NbO₂F is known to have a band gap of approximately 3.2 eV.

Zr0.75Nb0.25B2 is a metallic conductor, and has no band gap.